Ca₂MgSi₂O₇
Band gap: 7.0 eV

Mg₃Pb₃TeP₂O₁₄
Band gap: 4.96 eV

Pb₃MgNb₂O₉
Band gap: 3.41 eV

CeMg₂
Band gap: 0 eV